For GdNbO4, $E_g$ = 4.93 eV.

It takes about 3.66 eV to lift an electron across the gap of Lu0.5Yb0.5VO4.

It takes around 2.77 eV to lift an electron across the gap of Sr2CoGe2S6O.

Consider ThO2, which has a gap of about 5.75 eV.

For Mn3TeO6, $E_g$ = 2.6 eV.

Ba3Si6O12N2 is an insulator with a gap of 5.25 eV.

For KNb3O8, $E_g$ = 3.7 eV.

Nd2Hf2O7 exhibits a gap of 5.0 eV.

How wide is the gap in Ca2Os2O7? It's 0.24 eV.

How wide is the gap in Sr(SbO3)2? It's around 5.0 eV.